Al0.60Sc0.40N (P63mc, film) by measurement -> unit cell a = 3.327 Å, c = 4.942 Å
YbBiPt (F-43m, powder) by measurement -> unit cell a = 6.584 Å
Sm2Co3Al9 (Cmcm, powder) by measurement -> unit cell c = 9.405 Å
Tl4CdI6 (P4/mnc, 293 K) by measurement -> unit cell a = 9.231 Å, c = 9.595 Å, 37.16 Å³ per atom
H6C5S4 (C2/c, 293 K) by measurement -> unit cell 13.68 Å³ per atom
LaRuSi3 (I4mm, powder, BaNiSn3-type tetragonal) by measurement -> unit cell a = 4.263 Å, c = 9.944 Å
Sr3Al2H12O12 (Ia-3d) by measurement -> unit cell a = 13.032 Å, 9.54 Å³ per atom
V2P4S13 (P-1) by measurement -> unit cell 23.14 Å³ per atom
KSnSO4F (P-1) by measurement -> unit cell 16.49 Å³ per atom
MnCr2O4 (Fd-3m, powder) by measurement -> unit cell a = 8.45 Å
H3C5N2ClO2 (P1, 100 K) by measurement -> unit cell 11.50 Å³ per atom
DyMnAsO (P4/nmm) by measurement -> unit cell a = 3.959 Å, c = 8.727 Å
Ti (P63/mmc) by measurement -> unit cell a = 2.953 Å
CrGeTe3 (R-3, 270 K) by measurement -> unit cell a = 6.809 Å, c = 20.444 Å, 27.36 Å³ per atom
Cs3Fe2Br9 (P63/mmc, 299 K) by measurement -> unit cell a = 7.543 Å, c = 18.585 Å, 32.70 Å³ per atom
Cu3As0.6Sb0.4S4 (I-42m) by measurement -> unit cell a = 5.33 Å
C10H10N2O (P-1, 173 K) by measurement -> unit cell 9.31 Å³ per atom
H3CO3 (P21/c, 100 K) by measurement -> unit cell 8.75 Å³ per atom
C10H5BrO3 (P-1, 100 K) by measurement -> unit cell 11.13 Å³ per atom
BaGaGe (P6/mmm) by measurement -> unit cell a = 4.335 Å, c = 5.093 Å
LaFeO3 (Pnma, powder, orthorhombic perovskite, Pbnm setting, 300 K) by measurement -> unit cell a = 5.556 Å, b = 5.565 Å, c = 7.862 Å
VTeH7C2NO5 (P-1, 100 K) by measurement -> unit cell 10.01 Å³ per atom
Mn2SiSSe3 (Pnma, olivine, orthorhombic, 300 K) by measurement -> unit cell a = 13.15 Å, b = 7.69 Å, c = 6.156 Å
TiAu4 (I4/m) by measurement -> unit cell a = 6.46 Å, c = 3.976 Å